How wide is the bandgap in strontium pyrotantalate? It's about 4.6 eV. SrCaTa2(NO2)2 is a semiconductor with a bandgap of 2.35 eV. The accepted value for the bandgap of Bi2Mo0.94W0.06O6 is 2.56 eV. The bandgap of ytterbium orthoniobate is approximately 4.9 eV. The valence and conduction bands of La2MoO6 are separated by 3.65 eV. La(OH)SO4 is an insulator whose bandgap is around 5.18 eV. Dysprosia is a wide-gap material whose bandgap is about 5.0 eV. The accepted value for the bandgap of Ba0.5Sr0.5Nb2O6 is approximately 3.4 eV. Barium indium oxide is a semiconductor with a bandgap of 2.94 eV. The bandgap of ferric iodate is about 2.1 eV.